The band-gap energy is 1.83 eV for potassium palladium(II) chloride, 2.39 eV for KAgPSe3, 1.8 eV for K3AgSn3Se8 and 1.93 eV for KPAuSe3.